For Bi2Te1.6S1.4, E_g = 0.2 eV. Cs3Bi2Br4.48Cl4.52 exhibits a band gap of 2.78 eV. Consider LiBi4Nb3O14, which has a band gap of 3.0 eV. For bismuth telluride chloride (BiTeCl), E_g = 0.7 eV.